Some typical values of the bandgap are 3.02 eV for InGaZn9O12, 2.2 eV for ZnRh2O4, 2.14 eV for SrZnSnSe4 and 0 eV for ZnAg.